The band-gap energy is 0 eV for LaAgSb2, 1.0 eV for rubidium antimonide, 1.7 eV for antimony selenide iodide, 0.16 eV for yttrium platinum antimonide (YPtSb), 0.52 eV for Eu(CdSb)2 and 0 eV for YbOs4Sb12.